| Compound | Eg (eV) |
|---|---|
| LaSbSe2O | 1.0 |
| BaOs4Sb12 | 0 |